What is the band gap of La2CuSbS5? It is 2.06 eV.

For Sn2SbS1.5Se0.5I3, Eg = 1.55 eV.

The band gap in MgAgSb amounts to around 0.16 eV.

Ba4SiSb2Se11 has a band gap of about 1.43 eV.